Ba₃Si₆O₁₂N₂ (E_g = 5.25 eV) is an insulator.

Ba₂ThCu₂S₅'s band gap is 1.86 eV.

For BaPS₃, the band gap is 4.3 eV.

The valence and conduction bands of Ba₂CoWO₆ are separated by around 2.46 eV.